Table 8. Band gap of some solids
Material	E_g (eV)
H₂	15.0
C₄H₄N₆O₅	2.45
Ba1.724H2.447Cl	3.1
water	7.4